Li2Co(WO4)2 exhibits a band gap of 2.96 eV. YCo3B2 is a metal, with no band gap. What is the band gap of LaCo9Si4? It has none, as it is a metal. The band gap of UCo2 is 0 eV, as it is metallic. CoB has no band gap: it is a metal. CoGe is metallic, so its band gap is 0 eV.